{"formula": "KI (Fm-3m): Pressure coefficient of the self-trapped exciton's sigma luminescence band in rock-salt KI, under hydrostatic pressure up to 1.44 GPa (positive: the emission moves to higher energy on compression)", "source": "lab-measured", "value [eV/GPa]": 0.43}
{"formula": "P (P2/c, film, monoclinic (Hittorf), 300 K): linear shift of PL peak at low pressure", "source": "lab-measured", "value [eV/GPa]": -0.124}
{"formula": "HfSe2 (P-3m1): Pressure coefficient dEg/dP of the indirect band gap of bulk 1T-HfSe2 under hydrostatic pressure (negative: the gap narrows on compression, tending to vanish near 10 GPa)", "source": "lab-measured", "value [eV/GPa]": -0.1}